compound	magnetic order (experimental)
EuPdGa3 (Cmcm, by magnetic susceptibility, at low temperature)	antiferromagnetic
IrLiO6Sr3 (R-3c)	none
CeNi3 (P63/mmc, a Pauli paramagnet)	none
AlAuCe (Pnma, by magnetic susceptibility and resistivity, at low temperature)	antiferromagnetic
LaNiO2 (P4/mmm, though G-type and stripe-type order aren't wholly excluded, down to 0.24 K, by nuclear magnetic resonance, on a powder)	none
UNiSn (F-43m, of the U moments, of type I, with alternating ferromagnetic (001) planes, by neutron diffraction, at low temperature, for U)	antiferromagnetic
TbFe2Zn20 (Fd-3m, cubic CeCr2Al20 type)	ferromagnetic
Co3O4 (Fd-3m, powder, normal spinel, 1.5 K)	antiferromagnetic
Y3Cu9(OH)19Cl8 (R-3, rhombohedral anisotropic kagome, 1.55 K)	antiferromagnetic
Er2Sn2O7 (Fd-3m, in the Palmer-Chalker pattern, at 68 mK, by neutron diffraction, on a powder)	antiferromagnetic
CeCoSi2 (Cmcm)	none
NdP (Fm-3m, in a type I pattern, by neutron diffraction, on a powder, at low temperature)	antiferromagnetic
CeRhIn4.9Sn0.1 (P4/mmm, tetragonal HoCoGa5-type)	antiferromagnetic
PrMg2 (Fd-3m, by neutron diffraction, on a polycrystal)	ferromagnetic
STeU (Pnma, at 5 K, by magnetisation measurements, on a single crystal)	ferromagnetic
Ba3HoRu2O9 (P63/mmc, of the Ho moments, k = (1/2, 0, 0) and (1/4, 1/4, 0), coexisting, at 1.5 K, by neutron diffraction, on a powder, for Ho)	antiferromagnetic
HoCoSi2 (Cmcm, of the Ho moments, by magnetic measurements, for Ho)	antiferromagnetic
Eu(PIr)2 (P3221, by magnetisation and heat capacity, on polycrystals and single crystals, at low temperature)	antiferromagnetic
UNi2Ge2 (I4/mmm, of the U moments, with k = (0, 0, 1), at 10 K, by resonant x-ray scattering, on a single crystal, for U)	antiferromagnetic
Ni(SbO3)2 (P42/mnm, k = (1/2, 0, 1/2))	antiferromagnetic
CoSiTb (P4/nmm, of the Tb moments, in ferromagnetic layers stacked + + − − along c, at 2 K, by neutron diffraction, on a powder, for Tb)	antiferromagnetic
PrMg3 (Fm-3m, down to 0.54 K, from the specific heat, on a single crystal)	none